- Si (Fd-3m, 295 K): piezoresistance coefficient π44 (off-diagonal resistivity, as a fraction of the unstressed resistivity, per unit of shear stress in the cube axes, tension being positive) of lightly doped n-type silicon, at room temperature: value (measured) -13.6 × 10⁻¹¹ per Pa